The forbidden gap of Al₂La is 0 eV, as it is metallic. BaCo₂Al₉ is a metal, with no forbidden gap. YV₂Al₂₀ is a metal, with no forbidden gap. Hafnium trialuminide is a metal (Eg = 0 eV).